IrSn₂
Band-gap energy: 0 eV

La₂CoIrO₆
Band-gap energy: 0.26 eV

Nb₃Ir
Band-gap energy: 0 eV

potassium hexafluorosilicate
Band-gap energy: 9.6 eV

K2Mg0.5Zn2.5Se4
Band-gap energy: 3.06 eV

K0.8Ti1.73Li0.27O4
Band-gap energy: 3.79 eV